Experiments find that AlHO2 (Pmn21) has an elastic constant C55 of 133.4 GPa.
Experiment gives GdScO3 (Pnma) an elastic constant C55 of 75 GPa.
Experiment gives Ca0.96Na0.04Al1.96Si2.04O8 (P-1) an elastic constant C55 of 36.6 GPa.
Experiment gives LiAl(SiO3)2 (C2/c) an elastic constant C55 of 68.76 GPa.